Another example is Ba2ZnCu2(SeO)2, with a band gap of approximately 2.22 eV.

The accepted value for the band gap of AgAlSnSe4 is 1.85 eV.

K2HgSnSe4 (Eg = 2.01 eV) is a semiconductor.

With a band gap of around 0.94 eV, Cu2CdSnSe4 is a semiconductor.

Tl6SeI4 is characterized by a band gap of 1.86 eV.

The conduction band of BaHgSe2 lies 1.56 eV above its valence band.